Experimental results

Measurements on Pb2VO(PO4)2 (P21/c, monoclinic layered vanadophosphate, P12_1/a1 setting) yield a unit cell of a = 8.747 Å, b = 9.016 Å, c = 9.863 Å.
Measurements on LiGeSe2 (P-1, 296 K) yield a unit cell of 23.17 Å³ per atom.
By experiment, one obtains for NdNi5Sn (P63/mmc) a unit cell of c = 19.763 Å.
Measurements on YPd2Pb (Fm-3m, powder) yield a unit cell of a = 6.786 Å.
Measurements on Zn4B6O13 (I-43m, 20 K) yield a unit cell of a = 7.473 Å, 9.07 Å³ per atom.
Measurements on Ba2YBiO6 (Fm-3m) yield a unit cell of a = 8.568 Å, 15.73 Å³ per atom.
Measurements on URhAl (P-62m) yield a unit cell of c = 4.019 Å.
Measurements on Sr2Mn3As2O2 (I4/mmm, powder, 4 K) yield a unit cell of a = 4.131 Å, c = 18.738 Å.
Measurements on C2H7O3N5S (P21/c, 295 K) yield a unit cell of 10.25 Å³ per atom.
By experiment, one obtains for C26H26S2 (P-1, 120 K) a unit cell of a = 4.584 Å, b = 9.223 Å, c = 12.488 Å.
By experiment, one obtains for YBiPt (F-43m) a unit cell of a = 6.651 Å.
By experiment, one obtains for CuAlGeSe4 (I-4, powder, 295 K) a unit cell of a = 5.565 Å, c = 10.682 Å.
By experiment, one obtains for Th0.47Nd0.43Ce0.10O1.785 (Ia-3, C-type bixbyite, 300 K) a unit cell of a = 11.167 Å.
Measurements on Nd2Pb2O7 (Fd-3m, powder) yield a unit cell of a = 10.834 Å.
By experiment, one obtains for Pb0.996S0.976I0.028 (Fm-3m, film) a unit cell of a = 5.934 Å.
By experiment, one obtains for CuAu (P4/mmm) a unit cell of a = 2.8 Å, c = 3.67 Å, 14.39 Å³ per atom.
Measurements on MnGaPt (P63/mmc) yield a unit cell of a = 4.328 Å, c = 5.576 Å, 15.08 Å³ per atom.
By experiment, one obtains for ThRh3 (Pm-3m) a unit cell of a = 4.146 Å.
Measurements on Fe2N (P-3m1) yield a unit cell of c = 4.41 Å.
Measurements on EuIn2 (P63/mmc) yield a unit cell of a = 4.975 Å, c = 7.869 Å, 28.11 Å³ per atom.
Measurements on Sc (P63/mmc) yield a unit cell of a = 3.309 Å, c = 5.273 Å, 25.00 Å³ per atom.
Measurements on LaTe2 (P4/nmm) yield a unit cell of a = 4.556 Å, c = 9.176 Å, 31.74 Å³ per atom.
Measurements on Co23B6 (Fm-3m) yield a unit cell of a = 10.462 Å, 9.87 Å³ per atom.
Measurements on LuSc(FeO3)2 (P63cm, 295 K) yield a unit cell of a = 5.873 Å, c = 11.71 Å.
Measurements on C9H10O2 (P21, 173 K) yield a unit cell of 9.23 Å³ per atom.
By experiment, one obtains for CuRh2S4 (Fd-3m) a unit cell of a = 9.791 Å, 16.76 Å³ per atom.
By experiment, one obtains for HoPt1.055Zn0.945 (Pnma) a unit cell of a = 6.882 Å, b = 4.081 Å, c = 8.125 Å.
By experiment, one obtains for NbCr2 (P63/mmc) a unit cell of a = 4.93 Å, c = 8.12 Å.
By experiment, one obtains for Y2Cu2O5 (Pna21) a unit cell of a = 10.805 Å, b = 3.495 Å, c = 12.46 Å, 13.07 Å³ per atom.
By experiment, one obtains for Ti0.925Hf0.075Ni1.09Sn (F-43m, half-Heusler cubic) a unit cell of a = 5.954 Å.
By experiment, one obtains for Mg3V2Si3O12 (Ia-3d) a unit cell of a = 11.68 Å, 9.96 Å³ per atom.
By experiment, one obtains for Li2NiGe3O8 (P4332) a unit cell of a = 8.181 Å, 9.78 Å³ per atom.